Consider Cs(SbS2)2, which has a gap of 2.05 eV.

The conduction band of Cs2TiBr2I4 lies about 1.04 eV above its valence band.

It takes 2.5 eV to lift an electron across the gap of Cs2Tl2Cl6.

Caesium iodate exhibits a gap of about 4.2 eV.